Measured properties

BaTiO3 (P4mm): Slope of the ferroelectric (tetragonal to cubic) Curie temperature with oxygen vacancy content delta in BaTiO3-delta; negative means vacancies lower it. Taken as linear between 400 K at delta = 0 and about 310 K at delta = 0.0153 by measurement -> value -5850 K per unit delta